SnS0.1Se0.9 possesses a bandgap of about 0.86 eV. Boron monosulfide (BS) is known to have a bandgap of 3.1 eV. How wide is the bandgap in C22H22N2O2S2? It's 2.73 eV. Cu0.635Ga0.62Ge0.375S2 has a 2.29 eV bandgap.